Band gap
- Ca3Ir4Ge4: 0 eV
- U3Ir: 0 eV
- Sr2CeIrO6: 0.3 eV
- UIr2: 0 eV